Ca2InN is metallic, so its band gap is 0 eV. E_g(Sr2CaWO6) = 3.6 eV. Ca3Mn2O7 is a semiconductor with a band gap of around 1.29 eV. Ca5C60 is a metal, with no band gap. For Ca2Al3Si4, the band gap is zero. Mo3C2 is a metal (E_g = 0 eV).